Measured properties

Experiments find that Nd2Ir2O7 (Fd-3m, powder, cubic pyrochlore, 300 K) has a unit cell of a = 10.37 Å. Experiment gives Mo15Se19 (R-3c) a unit cell of a = 9.5 Å, c = 58.82 Å, 22.5 Å³ per atom. Experiment gives C7H5NOS (P21, 165 K) a unit cell of 11.0 Å³ per atom. Experiment gives Na2SO4 (Cmcm) a unit cell of a = 5.59 Å, b = 8.93 Å, c = 6.98 Å, 12.4 Å³ per atom. Experiments find that SrTmCuTe3 (Cmcm, 293 K) has a unit cell of b = 14.4 Å. Experiment gives MnNi0.84V0.16Ge (P63/mmc, Ni2In-type hexagonal, 300 K) a unit cell of a = 4.11 Å, c = 5.39 Å. Experiments find that NdIrP (I41md) has a unit cell of a = 4.07 Å, c = 14.22 Å. Experiment gives RbMnF4 (P21/c, powder, 9.6 K) a unit cell of a = 6 Å. Experiment gives H4C3N (Pna21, 100 K) a unit cell of a = 6.56 Å, b = 7.12 Å, c = 12.49 Å, 9.1 Å³ per atom. Experiments find that Se (P21/c, 173 K) has a unit cell of 28.5 Å³ per atom. Experiment gives Zr3.24Sn0.76 (Pm-3n) a unit cell of a = 5.63 Å. Experiment gives LiScO2 (I41/amd, powder) a unit cell of a = 4.19 Å, c = 9.31 Å. Experiment gives Li3Sb (P63/mmc) a unit cell of a = 4.7 Å, c = 8.31 Å, 19.9 Å³ per atom. Experiments find that La2TeO2 (I4/mmm, powder) has a unit cell of a = 4.12 Å, c = 13.08 Å. Experiments find that EuMnO3 (Pnma) has a unit cell of a = 5.87 Å, b = 7.45 Å, c = 5.34 Å, 11.7 Å³ per atom. Experiment gives GePbO3 (P2/c) a unit cell of 15.9 Å³ per atom. Experiment gives NdZnSbO (P4/nmm, powder, 293 K) a unit cell of a = 4.16 Å, c = 9.45 Å. Experiments find that YbB12 (Fm-3m, 120 K) has a unit cell of a = 7.46 Å, 8.0 Å³ per atom. Experiments find that NaGeSbO5 (C2/c) has a unit cell of 12.4 Å³ per atom. Experiment gives GdFe4P12 (Im-3) a unit cell of a = 7.79 Å, 13.9 Å³ per atom. Experiment gives Li2CoPO4F (Pnma, powder, orthorhombic) a unit cell of a = 10.45 Å, b = 6.39 Å, c = 10.87 Å. Experiment gives CaRu2P2 (I4/mmm) a unit cell of a = 4.05 Å, c = 9.77 Å. Experiment gives V6O11 (P-1) a unit cell of a = 5.45 Å. Experiment gives TmMn2Ge2 (I4/mmm, polycrystal, 300 K) a unit cell of a = 3.95 Å, c = 10.82 Å.